| Material | E_g (eV) |
|---|---|
| NbCu3Se4 | 2.14 |
| CuP2 | 1.55 |
| Cu6PS5Br | 2.2 |
| CuGaS1.5Se0.5 | 2.29 |
| NaZrCuSe3 | 1.0 |
| Cu2CdGeS2.4Se1.6 | 1.75 |
| CeCu2Ge2 | 0 |
| Cu0.65Ga0.615Ge0.375S2 | 2.36 |
| Cu3YS3 | 1.78 |
| CsCe2CuSe4 | 1.55 |